CsCl is an insulator whose gap is 8.3 eV. The gap of CsPbBr2.1Cl0.9 is 2.47 eV.